Rb6Ta4S25
Band-gap energy: 2.35 eV

RbPbPSe4
Band-gap energy: 2.07 eV

RbZnAgS2
Band-gap energy: 2.05 eV

RbIO3
Band-gap energy: 4.0 eV